Laboratory data

compound & method & ordered moment [μB] \\
\hline
Ho2Cr2C3 (C2/m, powder, for Ho, 1.6 K) & experiment & 8.35 \\
MnF2 (P42/mnm, rutile, for Mn) & experiment & 5.04 \\
Sb1.953Cr0.047Te3 (R-3m, doped, tetradymite, for Cr, 2 K) & experiment & 3.1 \\
DyZrSb (I4/mmm, powder, for Dy, 2 K) & experiment & 4.6 \\
Tm5Ni2In4 (Pbam, polycrystal, for Tm, 1.5 K) & experiment & 5.4 \\
ScTaFe4 (P63/mmc, for Fe, 1.5 K) & experiment & 0.38 \\
GdCuSn (P63mc, polycrystal, for Gd, 4 K) & experiment & 6 \\
LiMnO2 (Pmmn, at 11 K, by neutron diffraction, on a powder, for Mn) & experiment & 3.69 \\